What is the forbidden gap of Nb₄Sn? It has none, as it is a metal.

It takes approximately 1.3 eV to lift an electron across the forbidden gap of CuNbN₂.

With a forbidden gap of around 1.8 eV, Rb₇NbAs₄ is a semiconductor.

E_g(LaNb₃O₉) = 3.22 eV.

Nb₃Au is a metal, with no forbidden gap.

NbRh is a metallic conductor, and has no forbidden gap.

MgNb₂O₆ has a wider forbidden gap (4.2 eV) than LiNb₃O₈ (3.71 eV).

Nb₂CCl₂ has a forbidden gap of 0 eV. It is a metal.

With a forbidden gap of 3.0 eV, LiBi₄Nb₃O₁₄ is a semiconductor.